Cu7GeSe5I exhibits a band gap of 1.37 eV. For cesium germanium triiodide, Eg = 1.6 eV. Caesium triiodide is a semiconductor whose band gap is approximately 1.79 eV. Another example is Cs2TiBr2I4, with a band gap of 1.04 eV. For Cs2TeBr4I2, Eg = 1.73 eV. It takes 1.38 eV to lift an electron across the band gap of potassium hexaiodotellurate (K2TeI6). Tl6SI4 is known to have a band gap of 2.04 eV. Consider CsIO2F2, which has a band gap of about 4.5 eV. The band gap is 4.2 eV in lutetium iodide, against 3.3 eV in Sb5O7I.